CeRhSi₂ is a metal ($E_g$ = 0 eV). Na₈Si₄₆ is metallic, so its band gap is 0 eV. It takes approximately 0.24 eV to lift an electron across the band gap of TiSiRu₂. Ba₃SiSe₅ ($E_g$ = 2.58 eV) is a semiconductor. The band gap in Ge0.8Si0.2 amounts to 0.86 eV. SrAlSiH possesses a band gap of 0.63 eV. Mg₃Al₂Si₃O₁₂ possesses a band gap of around 8.7 eV. The band gap of CaPtSi₃ is 0 eV, as it is metallic. It takes 6.5 eV to lift an electron across the band gap of ZrSiO₄. Mg₂Si is characterized by a band gap of 0.78 eV.